compound	value (experimental) [eV per unit Mn fraction x]
CdTe (F-43m): Linear slope dE/dx of the band-edge free-exciton energy of zinc-blende Cd1-xMnxTe with the fraction x of Cd replaced by Mn, at liquid-helium temperature; positive means the gap widens with Mn, from 1.595 eV at x = 0	1.592